Laboratory data

compound	unit cell (lab-measured)
Pb3O2Cl0.19Br1.81 (Pnma)	a = 12.195 Å, b = 5.87 Å, c = 9.797 Å
RbBiF6 (R-3, powder)	c = 7.889 Å
Cs5Cu3Cl6I2 (Cmcm, orthorhombic, 1D chain structure)	a = 16.911 Å, b = 9.147 Å, c = 14.057 Å
Cd0.92Ni0.08S (P63mc, nanostructure)	a = 4.113 Å, c = 6.701 Å